Values from experiment

## GaAs0.65P0.35 (F-43m, 300 K)
Measured results
highest zone-centre phonon: 345 cm⁻¹

## Ca(OH)2 (P-3m1, powder, brucite type)
Measured results
highest zone-centre phonon: 3645 cm⁻¹

## InVO4 (Cmcm)
Measured results
highest zone-centre phonon: 918 cm⁻¹

## Mg0.94Fe0.06O (Fm-3m, rocksalt solid solution, 6 K)
Measured results
highest zone-centre phonon: 396.7 cm⁻¹

## P2Pd3S8 (P-3m1)
Measured results
highest zone-centre phonon: 720 cm⁻¹

## HgS (F-43m, film)
Measured results
highest zone-centre phonon: 177 cm⁻¹

## Pb3O4 (P42/mbc, powder, minium, 295 K)
Measured results
highest zone-centre phonon: 548 cm⁻¹

## LaCo2P2 (I4/mmm)
Measured results
highest zone-centre phonon: 347.6 cm⁻¹